Table 9. Band gap of some solids
Material	Eg (eV)
YRuB2	0
ZrB12	0
MgB7	1.9
B2S3	3.7
TaB2	0
GdRh3B	0